Reported measurements

formula & method & unit cell \\
\hline
YTmV2O8 (I41/amd) & experiment & a = 7.091 Å, c = 6.272 Å \\
Sr3CuIrO6 (C2/c) & experiment & 13.74 Å³ per atom \\
Nd6Co(GeS7)2 (P63, 296 K) & experiment & a = 10.078 Å, c = 5.77 Å \\
Au (Fm-3m) & experiment & a = 4.075 Å \\